ZnCd4Te5 is a semiconductor with a band gap of 1.64 eV.

Cadmium monoantimonide is characterized by a band gap of about 0.45 eV.

Another example is Na2CaV4O12, with a band gap of about 2.92 eV.

The band gap in calcium metatantalate (CaTa2O6) amounts to approximately 4.0 eV.

Consider calcium bismuth niobate (CaBi2Nb2O9), which has a band gap of 3.46 eV.

CaHg5 is metallic, so its band gap is 0 eV.